Task: give the experimental result for SmRh6Ge4 (P-6m2).
Answer: unit cell a = 7.143 Å, c = 3.826 Å